| Crystal | Band gap (eV) |
|---|---|
| (Al0.11Ga0.89)2O3 | 4.88 |
| CuAlBr2Cl2 | 4.39 |